Si0.046Ge0.945Sn0.009
Forbidden gap: 0.7 eV

Ge0.825Sn0.175
Forbidden gap: 0.38 eV

Cs2SnI0.43Cl5.57
Forbidden gap: 3.32 eV

LiSn
Forbidden gap: 0 eV

Mn3SnC
Forbidden gap: 0 eV

In3Sn
Forbidden gap: 0 eV